[experimental] SnSe (Cmcm, powder, 295 K): Pressure at which the Cmcm (Bbmm) phase of SnSe begins to transform to the CsCl type on compression at room temperature (first order; the two phases coexist up to 43.4 GPa): value = 27.3 GPa